Laboratory data

PbF2 (Fm-3m) | measured | unit cell a = 5.94 Å, 17.46 Å³ per atom